Experimental results

composition	value (measured) [eV]
LiZnP (F-43m, 77 K): Photon energy of the photoluminescence peak of LiZnP at 77 K that the authors assign to the transition from the phosphorus-vacancy donor level to the valence band (the same report gives a band gap of 2.12 eV at 95 K; vacancy concentration not given)	2.02